- Sr2Pb3 (P4/mbm): unit cell (measured) a = 8.37 Å, c = 4.88 Å
- Ba5Er8Zn4O21 (I4/m): unit cell (measured) a = 13.72 Å, c = 5.69 Å, 14.1 Å³ per atom
- CaMgSiO4 (Pnma): unit cell (measured) a = 11.08 Å, b = 6.37 Å, c = 4.82 Å, 12.1 Å³ per atom
- CuH8C5NClO2F2 (P21/c, 100 K): unit cell (measured) 10.6 Å³ per atom